SnSe0.8Te0.2 has a band gap of 0.6 eV.

The accepted value for the band gap of cerium sesquitelluride (Ce₂Te₃) is 1.2 eV.

The band gap of cobalt ditelluride is 0 eV, as it is metallic.

Eg(Bi1.5Sb0.5Te1.7Se1.3) = 0.24 eV.

Another example is iron ditelluride, with a band gap of 0.92 eV.

Nb₃Te is metallic, so its band gap is 0 eV.

The band gap in germanium telluride amounts to 0.7 eV.

PbIn₆Te₁₀'s band gap is 1.08 eV.

Eg(silver bismuth telluride) = 0.3 eV.

CsZnDyTe₃'s band gap is about 2.12 eV.